Some typical values of the energy gap are 4.4 eV for CsNdTa2O7, 6.0 eV for lanthanum(III) oxide (La2O3), 0.15 eV for K0.3MoO3, 2.91 eV for Ti0.9375V0.0625O2, 3.0 eV for TiO2 (rutile), 0.26 eV for MnO2 (β), 1.5 eV for BiAgOS, 0.4 eV for Sr(RuO3)2, 2.1 eV for uranous oxide and 3.8 eV for praseodymium(III) oxide (Pr2O3).